IrMo₃
Band gap: 0 eV

Bi2Mo0.94W0.06O6
Band gap: 2.56 eV

AlMo₃
Band gap: 0 eV

GdMo₆Se₈
Band gap: 0 eV